It takes about 2.98 eV to lift an electron across the bandgap of Cs4MnSb2Cl12. Another example is yttrium manganite (YMnO3), with a bandgap of 1.28 eV. For La2MnNiO6, E_g = 1.4 eV. Manganese monoboride (MnB) has no bandgap: it is a metal. What is the bandgap of Li2MnO3? It is around 2.17 eV. For AgMnO2, E_g = 1.43 eV. Manganese silicide (MnSi) has no bandgap: it is a metal. What is the bandgap of MnSb2Se4? It is 0.31 eV. The valence and conduction bands of CaMnGe2O6 are separated by around 3.44 eV. Mn(BiTe2)2 is a narrow-gap material whose bandgap is about 0.17 eV.